LiAsSe2 is characterized by a band gap of 1.06 eV. E_g(LiCdP) = 1.3 eV.